Band gap
- Re2Y: 0 eV
- yttrium(III) hydride (YH3): 2.45 eV
- YMoB4: 0.28 eV
- YLF: 10.3 eV
- Ru2YZn20: 0 eV
- Ir2Y: 0 eV
- Cs2NaY0.997Ce0.003Br6: 6.16 eV
- Y4Ti(SeO)4: 0.32 eV
- yttrium monosulphide (YS): 0 eV
- CoIn8Y2: 0 eV